Ta2Ge is metallic, so its band gap is 0 eV. Cadmium germanium diarsenide is a semiconductor whose band gap is 0.53 eV. For LaPd2Ge2, the band gap is zero. The accepted value for the band gap of Cu2.07Zn1.06Ge0.86Si0.10Se4 is 1.36 eV. Mo5Ge3 is metallic, so its band gap is 0 eV. SrGeOSe2 is characterized by a band gap of about 3.16 eV.